Barium copper sulfide fluoride (BaCuSF) is characterized by a band gap of 3.2 eV. MgCu2O3 is a semiconductor whose band gap is approximately 1.0 eV. CuIn5S8 is known to have a band gap of approximately 1.3 eV. EuCu5 is metallic, so its band gap is 0 eV. Consider copper(II) tantalate, which has a band gap of 2.4 eV. The accepted value for the band gap of Cu6PS5Cl is 2.22 eV.